Ca2Sb2O2S3 has a 2.36 eV band gap. How wide is the band gap in Cs3Sb? It's around 1.6 eV. Nb3Sb has no band gap: it is a metal. LaRhSb is a metal, with no band gap. The band gap of Sr(SbO3)2 is about 5.0 eV. Sr3SbN's band gap is approximately 1.15 eV. The band gap of LaSb is 0 eV, as it is metallic. AuSb2 has no band gap: it is a metal. The band gap of Al0.2Ga0.8Sb (0.94 eV) is narrower than that of Cs(SbS2)2 (2.05 eV).